Q: What unit cell has been measured for V2H10Se2O13 (C2/c, 120 K)?
A: 10.34 Å³ per atom.

Q: What unit cell has been measured for CdTe0.032S0.968 (F-43m)?
A: a = 5.826 Å.